formula	unit cell (experimental)
Ca2B5Os3 (C2)	14.06 Å³ per atom